Laboratory data

compound, source, value [cm-1/K]
"InP (F-43m, nanostructure): Linear temperature coefficient of the E2(high) Raman frequency of wurtzite InP over 123-873 K (negative: softens on heating), against -0.01568 cm-1/K for the TO mode of zinc blende InP in the same study", measured, -0.01673